Ir3La has a band gap of 0 eV. It is a metal. Ir has no band gap: it is a metal. CeIr2B2 is a metal, with no band gap. U3Ir is metallic, so its band gap is 0 eV.